YVO₄ is known to have an energy gap of around 3.7 eV.

For Cs₂NaVCl₆, the energy gap is approximately 2.64 eV.